By experiment, one obtains for Ho4InNi2Ge4 (C2/m, 293 K) a unit cell of 19.5 Å³ per atom. Measurements on SmCuSn (P63mc) yield a unit cell of a = 4.55 Å. Measurements on C6H11ON (C2/c) yield a unit cell of 8.7 Å³ per atom. By experiment, one obtains for Mn2Mo3O8 (P63mc, 293 K) a unit cell of a = 5.8 Å, c = 10.24 Å, 11.5 Å³ per atom.